| compound | linear thermal expansion coefficient [10⁻⁶/K], measured |
|---|---|
| KGd0.942Pr0.058P4O12 (P21, doped, type III monoclinic, along a, 303 to 773 K) | 12 |
| MgCoSiO4 (Pnma, along a, 295 to 1273 K) | 12 |
| SnTe (Fm-3m, 313 to 673 K) | 19 |
| Ta0.2Hf0.8C0.94 (Fm-3m, 87% dense, 298 to 2273 K) | 7.6 |
| FeH2SO5 (C2/c, along a, 293 K) | 45 |
| Dy6UO12 (R-3, powder, in the basal plane, 298 to 1973 K) | 13 |
| TiC (Fm-3m, polycrystal, 100% dense, 296 to 1273 K) | 8.5 |
| Mg3.49Y0.01Sb1.5Bi0.5 (P-3m1, 303 to 724 K) | 21 |
| BaTiS3 (P63/mmc, 255 to 325 K) | 23 |
| Tm2O3 (Ia-3, polycrystal, 298 to 2653 K) | 8.7 |
| Ti5Si3 (P63/mcm, polycrystal, in the basal plane, 298 to 873 K) | 6 |
| NiO (Fm-3m, 305 K) | 12 |
| UO2 (Fm-3m, polycrystal, 299 to 1273 K) | 11 |
| B4C (R-3m, ceramic, rhombohedral boron carbide, 298 to 1273 K) | 6 |
| Ba2MgSi2O7 (C2/c, powder, along c, 303 to 1273 K) | 8.5 |
| Cu2Cl2O (Fddd, powder, along b, 295 K) | -27 |
| NaBF4 (Cmcm, powder, along a, 293 to 513 K) | 56 |
| Ag (Fm-3m, film, 295 to 350 K) | 21 |
| CsF (Fm-3m, 295 K) | 32 |
| TiC0.5N0.5 (Fm-3m, 298 to 1273 K) | 8.8 |
| GaAs (F-43m, zincblende, 295 to 403 K) | 5.7 |
| Er (P63/mmc, polycrystal, 295 K) | 12 |
| Ti3Si0.25Ge0.75C2 (P63/mmc, along c, 298 to 1073 K) | 11 |
| TiZrF6 (Pm-3m, powder, cubic ReO3-type, cation-disordered, 300 to 623 K) | -2 |